{"formula": "Al0.342Ga0.658As (F-43m, at 1300 nm, zinc blende, 293 K)", "source": "experimental", "refractive index": 3.239}
{"formula": "CaO2H2 (P-3m1, at 589 nm, along c)", "source": "experimental", "refractive index": 1.545}
{"formula": "SrI2H12O6 (P321, powder, at 589 nm, along c)", "source": "experimental", "refractive index": 1.632}
{"formula": "Li1.82Be1.18Si0.94Mg0.014Na0.009Ca0.006Al0.006O4 (Pc, at 589 nm, middle principal value)", "source": "experimental", "refractive index": 1.6332}
{"formula": "SrLaGaO4 (I4/mmm, at 488 nm, along c)", "source": "experimental", "refractive index": 2.053}
{"formula": "CaMnSiO4 (Pnma, at 589 nm, greatest principal value)", "source": "experimental", "refractive index": 1.735}
{"formula": "N2H4O3 (Pmmn, powder, at 589 nm, greatest principal value)", "source": "experimental", "refractive index": 1.635}
{"formula": "Ca3Fe2Ge3O12 (Ia-3d, powder, at 589 nm)", "source": "experimental", "refractive index": 1.932}
{"formula": "SO2 (Aea2, film, at 670 nm, 85 K)", "source": "experimental", "refractive index": 1.48}
{"formula": "CdS (P63mc, at 600 nm, in the basal plane, 295 K)", "source": "experimental", "refractive index": 2.493}
{"formula": "SrMoO4 (I41/a, at 600 nm, along c)", "source": "experimental", "refractive index": 1.911}
{"formula": "KHSO4 (Pbca, at 589 nm, least principal value)", "source": "experimental", "refractive index": 1.445}
{"formula": "N2H8Cd2S3O12 (P213, powder, at 589 nm)", "source": "experimental", "refractive index": 1.603}
{"formula": "MnS (Fm-3m, at 589.3 nm)", "source": "experimental", "refractive index": 2.78}
{"formula": "MgTiO3 (R-3, film, in the basal plane)", "source": "experimental", "refractive index": 2.305}
{"formula": "TeO2 (P41212, at 532 nm, alpha-TeO2 tetragonal, along c)", "source": "experimental", "refractive index": 2.4602}